The band-gap energy is 2.3 eV for Al1.04In0.96P2, 6.0 eV for NaAl11O17, 0 eV for Zr3Al, 14.2 eV for Ar, 1.08 eV for Tl2Sn(AsSe3)2, 2.0 eV for Ga0.25Al0.75As, 0.56 eV for InAs0.81P0.19, 0 eV for PrRu4As12, 2.07 eV for Na0.2K0.8AsSe2 and 0 eV for As3W2.